CaPd2As2 is metallic, so its gap is 0 eV.

SrOs4As12 is metallic, so its gap is 0 eV.

OsAs2 is known to have a gap of about 0.9 eV.

Na0.2K0.8AsSe2 is a semiconductor whose gap is around 2.07 eV.